formula	Debye temperature (measured) [K]
La7Pd3 (P63mc, hexagonal Th7Fe3-type, calorimetric)	159
LiCl (Fm-3m, elastic)	429
Mg2Sn (Fm-3m, elastic)	340
LaCu0.97Sb2 (P4/nmm, tetragonal HfCuSi2-type, calorimetric)	231
Mn3IrSi (P213, polycrystal, calorimetric)	450
Fe2As (P4/nmm, polycrystal, calorimetric)	296
Al (Fm-3m)	433
Li2Si3Ir (P63/mmc, polycrystal, calorimetric)	486
Co2SiO4 (Pnma, elastic)	548